Ce2RhIn8
Band gap: 0 eV

LaRhSb
Band gap: 0 eV

ThRh3
Band gap: 0 eV

RhSeCl
Band gap: 1.4 eV